The accepted value for the energy gap of Co0.6Zn0.4Fe2O4 is 1.32 eV. What is the energy gap of Ho(FeGe)2? It has none, as it is a metal. The energy gap of FeP4 is around 0.32 eV. The energy gap of Bi6Fe2Ti3O18 (2.5 eV) is narrower than that of BaZr0.96Fe0.04O3 (3.4 eV). CaFeSeO (Pnma)'s energy gap is 1.83 eV. Bi2Fe4O9 ($E_g$ = 2.1 eV) is a semiconductor. CaRbFe4As4 has no energy gap: it is a metal. Another example is CaFeOS, with an energy gap of around 1.43 eV. FeGe has an energy gap of 0 eV. It is a metal.